Reported measurements

When Bi3Re3O11 (Pn-3, KSbO3-type cubic, 300 K) is measured, the resistivity is 720 μΩ cm.
When LaCoPO (P4/nmm, polycrystal, 60% dense, 300 K) is measured, the resistivity is 250 μΩ cm.
When Zr4Rh2O (Fd-3m, polycrystal, 300 K) is measured, the resistivity is 230 μΩ cm.
Researchers measured Ba2Y(CuO2)4 (Cmmm, along c, 300 K) and found that its resistivity is 400 μΩ cm.